What is the energy gap of LuRuB₂? It has none, as it is a metal.

Lutetium dicarbide is a metallic conductor, and has no energy gap.

What is the energy gap of LuRu₂? It has none, as it is a metal.

Lu0.5Nd0.5VO4's energy gap is 3.65 eV.